Table 2. Gap of some solids
Material	E_g (eV)
CsSnIBr₂	1.65
cesium hexabromoplatinate(IV)	1.88
EuC₄O₄	2.64
BaC₆	0
LuCoC₂	0
V₆C₅	0
C (diamond)	5.47
Na₂HC₃N₃O₃	5.06
Zr₂SeC	0
C₆Li	0